| Material | $E_g$ (eV) |
|---|---|
| NbI5 | 1.0 |
| C22H18NPCuI | 2.3 |